## Si3N4 (P31c)
Measured results
unit cell: a = 7.752 Å, c = 5.619 Å

## Ga1.7Fe0.3O3 (C2/m, monoclinic beta)
Measured results
unit cell: a = 12.272 Å, b = 3.048 Å, c = 5.82 Å

## Na3NdV2O8 (Cc)
Measured results
unit cell: 13.74 Å³ per atom

## Ca3Mn1.95Ru0.05O7 (Cmc21, orthorhombic n=2 Ruddlesden-Popper, Bb21m, Bb21m setting, 295 K)
Measured results
unit cell: a = 5.273 Å, b = 5.266 Å, c = 19.502 Å

## Ag0.82Sb1.18Te2.18 (Fm-3m)
Measured results
unit cell: a = 6.08 Å

## C26H22N4O2 (P-1, 150 K)
Measured results
unit cell: a = 7.82 Å, b = 8.619 Å, c = 9.201 Å

## C10H8BCl2N2 (P-1, 100 K)
Measured results
unit cell: a = 6.899 Å, b = 8.749 Å, c = 9.278 Å

## RbBiF6 (R-3)
Measured results
unit cell: a = 7.712 Å, c = 7.889 Å, 16.93 Å³ per atom

## BiH12C6S4BrN2 (P21/c, 100 K)
Measured results
unit cell: 13.02 Å³ per atom

## LaTaO4 (Cmc21)
Measured results
unit cell: a = 3.946 Å, b = 14.706 Å, c = 5.664 Å, 13.70 Å³ per atom

## BaZnSn (P63/mmc)
Measured results
unit cell: a = 4.699 Å, c = 9.843 Å, 31.37 Å³ per atom

## Rb3Cr2I9 (P63/mmc, 296 K)
Measured results
unit cell: a = 7.947 Å, c = 20.161 Å